AsRh has no energy gap: it is a metal. CdSnAs2 exhibits an energy gap of 0.26 eV. Going from As0.19P0.81 to In0.821Ga0.179As, the energy gap rises from 0.2 eV to 0.54 eV. FeAsSe possesses an energy gap of 0.6 eV. CdAs2 is a semiconductor whose energy gap is around 1.0 eV.